It takes around 3.02 eV to lift an electron across the bandgap of ZnGa2GeN4. Zn3P2 has a bandgap of around 1.5 eV.